Table 1. Band gap of some solids
Material	Eg (eV)
niobium stannide	0
Nb21S8	0
CsCa2Nb3O10	3.65
niobium diboride (NbB2)	0
NbBe12	0
Pb3Nb4O13	2.95